{"formula": "In1.9Zn0.1O3 (Ia-3, nanostructure, UV-visible absorption)", "source": "measured", "optical gap [eV]": 3.9}
{"formula": "Sn0.986Sb0.014O2 (P42/mnm, doped, rutile, UV-Vis absorption)", "source": "measured", "optical gap [eV]": 4.3}
{"formula": "V2Cu3O8 (P-1, for indirect transitions, at an unstated temperature, from a Tauc plot, on a film)", "source": "measured", "optical gap [eV]": 1.8}
{"formula": "CsPb2Br5 (I4/mcm, powder, tetragonal, UV-visible absorption spectroscopy)", "source": "measured", "optical gap [eV]": 3.3}